Table 2. Band gap of some solids
Material	Eg (eV)
CeNi2Ge2	0
Tl2GeS3	2.3
Ge5Ir3La2	0
K2Hg3Ge2S8	2.7
Cd12Ge17B8O58	4.27
Cu2CdGeS0.8Se3.2	1.45
Ge2SeS	1.28
Li0.5Zn0.5Ge1.5Ga0.5N3	3.27
KEuGeS4	1.71
platinum digermanide (PtGe2)	0